Bandgap
- RbH3(SeO3)2: 4.84 eV
- Pb3Se2Br2: 1.48 eV
- PbTe0.45Se0.35S0.2: 0.34 eV
- Cs2FeP2Se6: 2.02 eV
- GeSe2: 2.5 eV
- RbAgSe4: 1.58 eV
- K2EuGeSe5: 1.84 eV
- Li2CdSnSe4: 2.2 eV
- CsHfCuSe3: 1.2 eV
- GeSe: 1.16 eV